tetracesium lead hexabromide (Cs4PbBr6)
Forbidden gap: 3.9 eV

cesium iodide (CsI)
Forbidden gap: 6.2 eV

Cs2SnCl4.25Br1.75
Forbidden gap: 3.77 eV

cesium triborate
Forbidden gap: 7.42 eV